Band gap
- Ca₂Si₅N₈: 4.96 eV
- CaO: 7.0 eV